It takes about 3.1 eV to lift an electron across the gap of rubidium metavanadate (RbVO₃). What is the gap of zinc metavanadate? It is about 2.09 eV. The gap of BiZn₂VO₆ is 2.4 eV. For calcium pyrovanadate, E_g = 2.67 eV.